Some typical values of the energy gap are 0.75 eV for Mg2Ge0.6Si0.4, 3.29 eV for Na₂Ga₂GeS₆, 0 eV for CeFeGe₃, 0.9 eV for germanium monophosphide (GeP), 2.29 eV for CuSm₃GeS₇, 0 eV for Ca₃Ge₁₃Rh₄, 1.58 eV for AgInGeSe₄, 2.08 eV for Li₃Ge₃Se₆, 0 eV for La₂NiGe₃ and 0.8 eV for germanium arsenide (GeAs).